The accepted value for the band gap of Li2Cd3(SeO3)4 is 4.88 eV.

Li4CdGe2S7 is a wide-gap material whose band gap is approximately 3.6 eV.

Zn5CdSe6 (Eg = 2.43 eV) is a semiconductor.

The valence and conduction bands of CsCdYSe3 are separated by 2.54 eV.